Silver bismuth ditelluride (AgBiTe2) is characterized by a band gap of 0.3 eV.

Ga2Se0.6Te2.4 exhibits a band gap of approximately 1.2 eV.

Iron ditelluride (FeTe2) exhibits a band gap of 0.92 eV.

For lanthanum orthotellurate, $E_g$ = 4.3 eV.